Experimental results

Experiments find that C18H19Cl2FeN6O3S2 (Cc, 110 K) has a unit cell of 11.01 Å³ per atom.
Experiment gives Sr3ReO5Br2 (Cmcm, orthorhombic, Cmcm setting, 300 K) a unit cell of a = 5.715 Å.
Experiments find that Sr2B5HO10 (P21/c, 293 K) has a unit cell of 10.74 Å³ per atom.
Experiments find that H7C2IN (P21/c, 293 K) has a unit cell of 11.74 Å³ per atom.
Experiment gives C3H (Cmc21, 156 K) a unit cell of a = 20.8 Å, b = 8.276 Å, c = 9.536 Å, 12.82 Å³ per atom.
Experiments find that VC0.55N0.45 (Fm-3m) has a unit cell of a = 4.143 Å.
Experiment gives HoGe2Ir (Immm) a unit cell of a = 4.24 Å, b = 8.812 Å, c = 15.969 Å, 18.65 Å³ per atom.
Experiment gives Co2FeAl0.2Si0.8 (Fm-3m) a unit cell of a = 5.65 Å.
Experiment gives PrN (Fm-3m) a unit cell of a = 5.155 Å, 17.12 Å³ per atom.
Experiment gives C9H6CrO3 (P21/m, 100 K) a unit cell of 11.10 Å³ per atom.
Experiment gives Li2S (Fm-3m) a unit cell of a = 5.723 Å, 15.62 Å³ per atom.
Experiment gives CsZr2P3O12 (R-3c) a unit cell of a = 8.576 Å, c = 24.906 Å, 14.69 Å³ per atom.